HfS1.6Se0.4
Band gap: 1.73 eV

Hf₃Ge₂
Band gap: 0 eV